RbAgSe₄ is known to have a band gap of 1.58 eV.

Nb₃Se₅Cl₇ is known to have a band gap of 1.49 eV.

For Tl₄GeSe₄, Eg = 1.6 eV.

What is the band gap of CsAgPSe₃? It is 2.55 eV.